Cs₂Ga₂Se₅'s energy gap is 2.08 eV. Cu0.635Ga0.62Ge0.375S2 is known to have an energy gap of 2.29 eV. Ga₃Zr has no energy gap: it is a metal. BGGS (BaGa₂GeS₆) possesses an energy gap of 3.26 eV. With an energy gap of around 3.03 eV, Ho₃GaS₆ is a wide-gap material. Li0.6Ag0.4GaS2 has an energy gap of 3.4 eV. La₃SnGa₅O₁₄ is a wide-gap material whose energy gap is approximately 4.6 eV. Ge0.969Ga0.026Mo0.005O2 is a wide-gap material with an energy gap of around 4.6 eV. HgGaInS₄ (Eg = 2.41 eV) is a semiconductor. The energy gap of FeGa2.466Al0.534 is about 0.35 eV.